Values from experiment

Experiment gives Al0.342Ga0.658As (F-43m, at 1300 nm, zinc blende, 293 K) a refractive index of 3.2.
Experiments find that Al0.618Ga0.382N (P63mc, at 632.8 nm, in the basal plane) has a refractive index of 2.2.
Experiments find that Fe2O3 (R-3c, at 671 nm, along c) has a refractive index of 2.8.
Experiment gives CaMnSiO4 (Pnma, at 589 nm, least principal value) a refractive index of 1.7.
Experiment gives Si (Fd-3m, at 10500 nm, 299 K) a refractive index of 3.4.
Experiment gives MgSO9H12 (R3, powder, at 589 nm, along c) a refractive index of 1.5.
Experiments find that CaH4SO6 (C2/c, at 589 nm, middle principal value) has a refractive index of 1.5.
Experiment gives Te (P3121, at 10000 nm, along c, 295 K) a refractive index of 6.2.
Experiment gives Na6Mg2C4O16S (Fd-3, at 589 nm) a refractive index of 1.5.
Experiments find that RbMnF3 (Pm-3m, powder, at 589 nm) has a refractive index of 1.5.
Experiments find that K2CuCl4(H2O)2 (P42/mnm, at 589 nm, along c) has a refractive index of 1.6.
Experiments find that AlO3H3 (P21/c, at 589 nm, least principal value) has a refractive index of 1.6.
Experiment gives LiInS2 (Pna21, at 10600 nm, least principal value, 293 K) a refractive index of 2.
Experiments find that KCuCl3 (P21/c, at 589 nm, least principal value) has a refractive index of 1.7.
Experiments find that ZnS (P63mc, at 1400 nm, along c, 295 K) has a refractive index of 2.3.
Experiments find that CsICl2 (R-3m, at 589 nm, in the basal plane) has a refractive index of 1.6.
Experiment gives Pb2SO5 (C2/m) a refractive index of 2.
Experiments find that CuCl2(H2O)2 (Pmna, at 589.3 nm, greatest principal value) has a refractive index of 1.7.
Experiments find that Pb3O4 (P42/mbc, at 671 nm) has a refractive index of 2.4.
Experiment gives Al2SiO5 (P-1, at 589 nm, middle principal value) a refractive index of 1.7.
Experiment gives SrCl2H12O6 (P321, powder, at 589 nm, along c) a refractive index of 1.5.
Experiments find that CsCl (Pm-3m, powder, at 589 nm) has a refractive index of 1.6.
Experiments find that TiO2 (P42/mnm, at 671 nm, along c) has a refractive index of 2.8.
Experiment gives K2MgS2O14H12 (P21/c, powder, at 589 nm, least principal value) a refractive index of 1.5.
Experiment gives CaCO3 (Pnma, powder, at 589 nm, middle principal value) a refractive index of 1.7.
Experiments find that KI (Fm-3m, powder, at 589 nm) has a refractive index of 1.7.
Experiments find that LiClO7H6 (P63mc, powder, at 589 nm, along c) has a refractive index of 1.4.
Experiments find that LiFePHO5 (P-1, at 589 nm, middle principal value) has a refractive index of 1.8.
Experiments find that AlO3H3 (P21/c, at 589 nm, greatest principal value) has a refractive index of 1.6.
Experiment gives CuGa0.95In0.05S2 (I-42d, at 886 nm, chalcopyrite, along c, 300 K) a refractive index of 2.6.
Experiments find that Ge (Fd-3m, at 5500 nm, 30 K) has a refractive index of 3.9.
Experiment gives Lu2O3 (Ia-3, polycrystal, at 1060 nm) a refractive index of 1.9.